Forbidden gap
- Gd4GaSbS9: 2.41 eV
- Ga0.938In0.062As0.059Sb0.941: 0.64 eV
- Ga0.877In0.123As0.112Sb0.888: 0.58 eV
- SbF3: 4.3 eV
- ZnSb: 0.56 eV
- USb2: 0 eV